ZrBe13 is a metallic conductor, and has no bandgap. Zr4Pd2O is a metal (E_g = 0 eV). The bandgap of Tc2Zr is 0 eV, as it is metallic. Zirconium disilicide is a metallic conductor, and has no bandgap.